Values from experiment

composition	unit cell (experimental)
Y0.5La1.5Ni7 (P63/mmc, hexagonal 2H, Ce2Ni7-type)	a = 5.04 Å, c = 24.51 Å
SrGeTeO6 (P312)	a = 5.07 Å
C11H19NO4 (P1, 293 K)	9.1 Å³ per atom
InGaS3 (P61, 100 K)	a = 6.63 Å, c = 17.93 Å
EuPd2Sb2 (P4/nmm, 295 K)	a = 4.63 Å, c = 10.57 Å
CaI2O6 (P21/c)	15.7 Å³ per atom
ZrSe2Cl12 (Fdd2)	a = 11.66 Å, b = 12.87 Å, c = 21.8 Å, 27.3 Å³ per atom
BaCu2GeS4 (P3121, 296 K)	a = 6.21 Å
CsGdS2 (R-3m, 293 K)	a = 4.12 Å, c = 24.04 Å, 29.4 Å³ per atom
Ce2RuZn4 (P4/nmm, powder, tetragonal Ce2RuZn4 type)	a = 7.2 Å, c = 5.2 Å
RbMo6Se7 (R-3)	a = 9.54 Å, c = 24.66 Å, 23.1 Å³ per atom
Gd2BiO2 (I4/mmm, powder)	c = 13.42 Å